Experimental results

According to lab measurements, PrCrGe3 (P63/mmc, 295 K) has a unit cell of a = 6.142 Å, c = 5.704 Å, 18.63 Å³ per atom.

According to lab measurements, LiH2N (I-4) has a unit cell of a = 5.043 Å, c = 10.226 Å, 8.13 Å³ per atom.

In the laboratory, C5H2OS2 (P-1, 173 K) shows a unit cell of 12.97 Å³ per atom.

In the laboratory, PbSbO2Br (I4/mmm) shows a unit cell of a = 3.946 Å, c = 12.849 Å.